How wide is the band gap in BaMgF4? It's approximately 9.5 eV. The band gap of K3WO3F3 (4.3 eV) is narrower than that of BaAlBO3F2 (7.52 eV). EuFBiS2 has no band gap: it is a metal. The band gap is 4.32 eV in K2Pb3C3O9F2, against 2.58 eV in C16H22Br6F2N2Sn.